The valence and conduction bands of ErPdSb are separated by 0.28 eV. What is the bandgap of ErMnO3? It is approximately 1.6 eV. Another example is ErCrO3, with a bandgap of 3.28 eV. Dy(FeGe)2 is a metal, with no bandgap.